Cu3Al2 has no band gap: it is a metal. Cu2SrGeS4 has a band gap of about 2.8 eV. Cu6Ge6O18 is a wide-gap material with a band gap of 3.47 eV. For CuTeCl, E_g = 1.4 eV. The valence and conduction bands of Ti0.99Cu0.01O2 are separated by 3.08 eV. E_g(CuSe2Cl) = 1.45 eV.